What is the bandgap of BaTa2V2O11? It is about 2.36 eV.

The bandgap of ScCuCa0.05O2 is 3.93 eV.

With a bandgap of about 9.0 eV, Al2O3 (sapphire) is an insulator.

La3SnGa5O14 has a wider bandgap (4.6 eV) than Bi2O2(OH)(NO3) (3.24 eV).

GdNbO4 ($E_g$ = 4.93 eV) is a wide-gap material.

KPb2C2O6F is characterized by a bandgap of around 3.9 eV.

ZnBi12O20 is known to have a bandgap of around 2.69 eV.

MgMoO4 has a 4.97 eV bandgap.

The bandgap in NiCr2O4 amounts to 1.8 eV.